YNi4B is a metallic conductor, and has no energy gap. CeNi2B2C is metallic, so its energy gap is 0 eV. Consider Li2B4O7, which has an energy gap of around 10.1 eV. VB is a metal (E_g = 0 eV). BP possesses an energy gap of approximately 2.0 eV. CeRu3B2 is a metallic conductor, and has no energy gap. Cr3B2 is a metallic conductor, and has no energy gap. The conduction band of B4.3C lies 2.09 eV above its valence band. The energy gap of B4NdRh4 is 0 eV, as it is metallic. AlBMo is a metallic conductor, and has no energy gap.